| Compound | Band-gap energy (eV) |
|---|---|
| CuSeTe | 0 |
| Zn0.97Cd0.03Se | 2.66 |
| Tl2CdGeSe4 | 1.71 |
| SnS1.74Se0.26 | 1.92 |
| NbCu3Se4 | 2.14 |
| chromium antimony triselenide | 0.7 |